Experimental results

formula & method & value [10^-4 nm per at.% Pb] \\
\hline
Nb (Im-3m, film): Increase of the bcc lattice constant of Nb per atomic percent of dissolved Pb, from a linear fit over the concentrated range of 15 to 23 at.% Pb (positive means expansion) & experiment & 4 \\